| Compound | $E_g$ (eV) |
|---|---|
| Mo₄Ru₂Se₈ | 1.3 |
| Cr₅Ru₃ | 0 |
| CeRu₄P₁₂ | 0.08 |
| RuS1.92 | 1.29 |
| CeRuSi₃ | 0 |
| Li₂RuO₃ | 0.11 |
| TlS₂ | 1.4 |
| Pb0.8Sn0.2S | 1.22 |
| Y6Ge2.5S14 | 1.71 |
| Cs₂Ga₂S₅ | 2.91 |